For VNi2Al, the gap is zero. Consider VOCl, which has a gap of 2.0 eV. For ScV6Sn6, the gap is zero. Ti0.9688V0.0312O2 is characterized by a gap of 3.22 eV. The gap in V2O3 amounts to around 0.6 eV. VC0.5 has a gap of 0 eV. It is a metal.